Laboratory data

## MnHO2 (Pnma, powder)
Experimental results
bulk modulus: 84 GPa